CeNi2Sn2 has no band gap: it is a metal.

For YbNi4P2, the band gap is zero.